Sr2Ni0.8Zn0.2TeO6 is characterized by a band gap of around 3.76 eV. The band gap of Sr(SbO3)2 is 5.0 eV. Strontium tantalum oxynitride (SrTaO2N) possesses a band gap of 2.1 eV. Consider KSr4B3O9, which has a band gap of 3.91 eV.